Values from experiment

Al4SiC4 (P63mc, powder, 295 K) | lab-measured | bulk modulus 182 GPa
Au2S (Pn-3m, powder, cubic cuprite-type, 300 K) | lab-measured | bulk modulus 16 GPa
CaMg(SiO3)2 (C2/c) | lab-measured | bulk modulus 116 GPa
Yb(CuSi)2 (I4/mmm) | lab-measured | bulk modulus 168 GPa
Cu3N (Pm-3m, powder) | lab-measured | bulk modulus 114 GPa
UAs2 (P4/nmm, powder, tetragonal anti-Cu2Sb type) | lab-measured | bulk modulus 101 GPa
NiC2(SN)2 (C2/m, powder, 295 K) | lab-measured | bulk modulus 17 GPa
Fe(SbS2)2 (Pnma, 295 K) | lab-measured | bulk modulus 37 GPa
Cu2CoSnSe4 (I-42m, ceramic, stannite, 300 K) | lab-measured | bulk modulus 51 GPa
La2C3 (I-43d, powder, cubic Pu2C3-type, 300 K) | lab-measured | bulk modulus 89 GPa
TiC0.91 (Fm-3m, 300 K) | lab-measured | bulk modulus 242 GPa
Mg2SiO4 (Imma) | lab-measured | bulk modulus 170 GPa
MnTe (F-43m) | lab-measured | bulk modulus 37 GPa
CeIn3 (Pm-3m, cubic) | lab-measured | bulk modulus 67 GPa
EuNiO3 (Pnma, powder, distorted perovskite, refined as orthorhombic Pbnm, 8 K) | lab-measured | bulk modulus 195 GPa
AgGaO2 (R-3m, 3-layer polytype, powder) | lab-measured | bulk modulus 169 GPa
Mg0.2Fe0.8O (Fm-3m, NaCl-type cubic, 300 K) | lab-measured | bulk modulus 148 GPa
Co (Fm-3m, 300 K) | lab-measured | bulk modulus 182 GPa
In2O3 (Ia-3, powder) | lab-measured | bulk modulus 184 GPa
NdN (Fm-3m, powder) | lab-measured | bulk modulus 146 GPa
ReO3 (Pm-3m) | lab-measured | bulk modulus 211 GPa
MnGa2Se4 (I-4, low-pressure tetragonal phase) | lab-measured | bulk modulus 44 GPa
Mg3Al2Si3O12 (Ia-3d, 295 K) | lab-measured | bulk modulus 173 GPa
SrSO4 (Pnma, powder) | lab-measured | bulk modulus 61 GPa